composition & method & unit cell \\
\hline
Pt0.775Fe0.225 (Fm-3m) & experiment & a = 3.872 Å \\
La2CoO4 (Cmce) & experiment & a = 5.488 Å, b = 12.548 Å, c = 5.49 Å, 13.50 Å³ per atom \\
Nb0.4Ta0.6Se2 (P63/mmc) & experiment & a = 3.44 Å, c = 12.66 Å \\
C8H7S (P-1, 173 K) & experiment & 10.03 Å³ per atom \\
GdH18C3S3O18F9 (P63/m) & experiment & a = 13.7 Å, c = 7.512 Å, 11.74 Å³ per atom \\
UAs (Fm-3m, 300 K) & experiment & a = 5.779 Å \\
CuFe0.9467Mn0.0533O2 (R-3m, 3-layer polytype) & experiment & a = 3.034 Å, c = 17.132 Å \\
Cu0.297Ag0.736In1.011Te1.956 (I-42d) & experiment & a = 6.367 Å, c = 12.602 Å \\
RbSrCO3F (P-6m2, 293 K) & experiment & a = 5.3 Å, c = 4.79 Å, 16.65 Å³ per atom \\
Hf0.83Ta0.17C (Fm-3m) & experiment & a = 4.581 Å \\
Pb3O2Cl1.03Br0.97 (Pnma) & experiment & a = 11.922 Å, b = 5.835 Å, c = 9.701 Å \\
BaCo3P4O14 (P21/c, 293 K) & experiment & 11.99 Å³ per atom \\
Cu3Sn (Cmcm, 293 K) & experiment & a = 5.52 Å, b = 47.79 Å, c = 4.333 Å, 14.29 Å³ per atom \\
Mn2FeSi (F-43m, polycrystal, 295 K) & experiment & a = 5.672 Å \\
Ge0.4Sn0.6Sb2Te4 (R-3m) & experiment & a = 4.284 Å, c = 41.42 Å \\
AsSbO3 (P21/c) & experiment & b = 13.129 Å \\